What is the bandgap of gallium fluoride (GaF3)? It is 9.8 eV. KEuPSe4 has a 1.88 eV bandgap.